Bandgap
- SrCu2Sb2: 0 eV
- strontium pyroniobate (Sr2Nb2O7): 3.9 eV
- SrSiN2: 4.2 eV
- Na2SrSiS4: 3.87 eV
- strontium tetraborate: 10.33 eV
- strontium selenide (SrSe): 3.81 eV
- Sr(SbO3)2: 5.0 eV
- strontium pyroantimonate: 4.0 eV
- Sr2Ni0.4Zn0.6TeO6: 3.86 eV
- Sr0.97La0.03TiO3: 3.12 eV